Pb3Th
Bandgap: 0 eV

Th3Al2
Bandgap: 0 eV

B2Ir3Th
Bandgap: 0 eV

thorium monosulfide
Bandgap: 0 eV

ThIr
Bandgap: 0 eV

ThTl3
Bandgap: 0 eV

ThGa2
Bandgap: 0 eV

Co3Th7
Bandgap: 0 eV

Ti0.95Zr0.05O2
Bandgap: 2.81 eV

LiCu3TiSe4
Bandgap: 1.86 eV